Values from experiment

GeTe (R3m, polycrystal): Approximate solubility limit x of Cd on the Ge site in rhombohedral Ge1-xCdxTe (annealed at 873 K, sintered at 773 K): the a axis lengthens with Cd up to this content and then saturates, and CdTe precipitates beyond it | experimental | value 0.05 fraction of Ge sites